Take the bandgap of RbSc(SeO3)2 to be about 4.9 eV. Cs2HgSn3Se8 has a bandgap of approximately 1.96 eV.